Measured properties

composition	unit cell (lab-measured)
SmF3 (Pnma, 293 K)	a = 6.696 Å, b = 7.071 Å, c = 4.386 Å
Dy2InGe2 (P4/mbm, 120 K)	a = 7.296 Å, c = 4.169 Å, 22.20 Å³ per atom
Cs2CoH12Se2O14 (P21/c, 293 K)	12.40 Å³ per atom
YNiAl4Ge2 (R-3m, polycrystal)	a = 4.083 Å, c = 30.845 Å